According to lab measurements, Zr3AlN (Cmcm) has a unit cell of a = 3.369 Å, b = 11.498 Å, c = 8.982 Å. In the laboratory, H6C2N2O (P212121, 8 K) shows a unit cell of a = 6.741 Å, b = 6.743 Å, c = 8.58 Å, 8.86 Å³ per atom. In the laboratory, ThP2H2CO8 (Pna21, 193 K) shows a unit cell of a = 8.966 Å, b = 9.775 Å, c = 8.804 Å, 13.78 Å³ per atom. In the laboratory, Ag2Hg2Te3O12 (P21/c, 295 K) shows a unit cell of 13.68 Å³ per atom. In the laboratory, CuAl0.5Ga0.5Te2 (I-42d, film) shows a unit cell of c = 11.92 Å. In the laboratory, MoNiP8 (P-31c) shows a unit cell of a = 6.235 Å, c = 8.747 Å. In the laboratory, ZrFe2 (Fd-3m, polycrystal) shows a unit cell of a = 7.075 Å. According to lab measurements, Co65Fe23Ni12 (Fm-3m) has a unit cell of a = 3.581 Å. According to lab measurements, BiSbO4 (C2/c, 293 K) has a unit cell of 12.86 Å³ per atom. According to lab measurements, SrNbO3 (Pnma) has a unit cell of a = 5.689 Å, b = 8.068 Å, c = 5.694 Å, 13.07 Å³ per atom. According to lab measurements, H10C5BrN3O (P-1, 295 K) has a unit cell of 10.03 Å³ per atom. According to lab measurements, Na4SnH32Se4O16 (P21/m) has a unit cell of 10.89 Å³ per atom. According to lab measurements, Gd2Ti2S2O5 (I4/mmm, powder) has a unit cell of a = 3.802 Å, c = 22.908 Å. In the laboratory, AgC4O2NH8S (P212121, 90 K) shows a unit cell of a = 5.046 Å, b = 5.63 Å, c = 23.29 Å, 9.73 Å³ per atom. According to lab measurements, Sr2LuSbO6 (P21/c, powder) has a unit cell of b = 5.789 Å. In the laboratory, SrSi2B2O8 (Pnma) shows a unit cell of a = 8.155 Å, b = 7.919 Å, c = 8.921 Å, 11.08 Å³ per atom. In the laboratory, Pr3TaO7 (Cmcm, powder, 295 K) shows a unit cell of a = 10.987 Å, b = 7.511 Å, c = 7.679 Å. In the laboratory, Li2P2PdO7 (Imma) shows a unit cell of a = 7.495 Å, b = 12.586 Å, c = 5.812 Å, 11.42 Å³ per atom. According to lab measurements, Li1.8Na0.2IrO3 (C2/m, 100 K) has a unit cell of a = 5.186 Å, b = 8.964 Å. According to lab measurements, BH8C5NO (C2/c, 173 K) has a unit cell of 9.24 Å³ per atom. In the laboratory, Sr2GaSbO6 (I4/m, powder, B-site ordered tetragonal double perovskite, 300 K) shows a unit cell of a = 5.54 Å, c = 7.9 Å. In the laboratory, NdMn7O12 (C2/m, powder, 100 K) shows a unit cell of b = 7.332 Å. According to lab measurements, Mn3P4H12N2O16 (P21/c, 293 K) has a unit cell of 9.97 Å³ per atom. According to lab measurements, La10Ga5Cl4 (I4/mcm) has a unit cell of a = 8.047 Å, c = 32.047 Å, 27.30 Å³ per atom.